Laboratory data

[experimental] BaMn2Sb2 (I4/mmm, at 6 K, by neutron diffraction, on a single crystal): direction of the moments = along c
[experimental] Ni (Fm-3m): direction of the moments = along [111]
[experimental] BaMn2Ge2 (I4/mmm, at 2 K, by neutron diffraction, on a polycrystal): direction of the moments = along c
[experimental] CeMnSbO (P4/nmm, though Mn moments point along c above 4.5 K, at 1.5 K, by neutron diffraction, on a powder): direction of the moments = in the basal plane
[experimental] NdSe (Fm-3m, at 4.2 K, by neutron diffraction): direction of the moments = along [111]
[experimental] CsCoCl3 (P63/mmc, at 4.2 K, by neutron diffraction, on a single crystal): direction of the moments = along c
[experimental] TbRhIn5 (P4/mmm, at 20 K, by resonant x-ray magnetic diffraction, on a single crystal): direction of the moments = along c
[experimental] NaCr(SiO3)2 (C2/c, at 1.5 K, by neutron diffraction, on a powder): direction of the moments = perpendicular to the 8.7 Å axis
[experimental] KMnSb (P4/nmm, at 11 K, by neutron diffraction, on a powder): direction of the moments = along c
[experimental] B6Co12Ho (R-3m, below 76 K, by magnetometry and neutron diffraction): direction of the moments = along c
[experimental] HoBi (Fm-3m, the axis along which the lattice elongates on ordering, at a low temperature, from magnetisation and neutron scattering, on a single crystal): direction of the moments = along [001]
[experimental] NdCuSn (P63mc, at a low temperature, by neutron diffraction, on a powder): direction of the moments = along c
[experimental] CeIrGe3 (I4mm, of the Ce moments, at 1.5 K, by neutron diffraction, on a powder, for Ce): direction of the moments = along c
[experimental] Er(FeGe)2 (I4/mmm, of the Er moments, at 1.8 K, from the anisotropic magnetic susceptibility, on a single crystal, for Er): direction of the moments = in the basal plane
[experimental] Mn5SiC (Cmc21, at 4 K, by neutron diffraction, on a powder): direction of the moments = along the 7.63 Å axis
[experimental] Ca3MnZnO6 (R-3c, at 5 K, by neutron diffraction, on a powder): direction of the moments = in the basal plane
[experimental] As2CeNi2 (I4/mmm, of the Ce moments, for Ce): direction of the moments = along c
[experimental] YbAgGe (P-62m, at 0.32 K, by neutron diffraction, on a single crystal): direction of the moments = in the basal plane
[experimental] CoBr2 (P-3m1): direction of the moments = in the basal plane
[experimental] RbMnF3 (Pm-3m, on a single crystal): direction of the moments = along [111]
[experimental] Fe2As (P4/nmm, at 4 K, by torque magnetometry, on a single crystal): direction of the moments = along a
[experimental] CeAlPt (Pnma, for the dominant ferromagnetic component, by magnetic measurements): direction of the moments = along the 7.2 Å axis
[experimental] CrCl3 (R-3): direction of the moments = in the basal plane
[experimental] AsN2U2 (P-3m1, at 4 K, by neutron diffraction): direction of the moments = along c